Some typical values of the bandgap are 3.8 eV for Na₂SrGeS₄, 1.2 eV for NaScTe₂, 1.3 eV for NaSbSe₂ and 3.42 eV for NaB₃P₂S₁₀.